LaPb₃ has a band gap of 0 eV. It is a metal.

The accepted value for the band gap of LaBS₃ is 3.18 eV.

The band gap in CsZnLaTe₃ amounts to approximately 2.12 eV.

La₃SnGa₅O₁₄ (Eg = 4.6 eV) is a wide-gap material.